Laboratory data

Fe4N (Pm-3m, powder, cubic) was studied experimentally, and its unit cell equals a = 3.8 Å.